The band gap of zirconium monosilicide (ZrSi) is 0 eV, as it is metallic. The conduction band of Al2(FeSi)3 lies 0.18 eV above its valence band. Cu1.95Zn1.00Ge0.37Si0.64Se4 possesses a band gap of 1.78 eV. Ca2Al3Si4 is a metallic conductor, and has no band gap. Cu2.03Zn1.04Ge0.66Si0.31Se4 has a band gap of 1.47 eV. The accepted value for the band gap of K3Ta3Si2O13 is 4.1 eV. For CeCu2Si2, the band gap is zero. The valence and conduction bands of BaMg3SiN4 are separated by around 4.0 eV. Na6Si3S8O is known to have a band gap of around 3.57 eV. NaAlSi is a metallic conductor, and has no band gap.